Band gap
- Lu3Ga5O12: 5.53 eV
- Y3Ga5O12: 6.6 eV
- In0.91Ga0.09As: 0.47 eV
- Ca5Ga2Sb6: 0.43 eV